For Cu2SrGeS4, the band gap is approximately 2.8 eV. Niobium digermanide (NbGe2) has no band gap: it is a metal. Another example is TaIrGe, with a band gap of approximately 1.64 eV. Another example is Ag2GeS3, with a band gap of around 1.98 eV.